The band gap is 8.3 eV in BaBrF, against 2.74 eV in RbGeBr₃.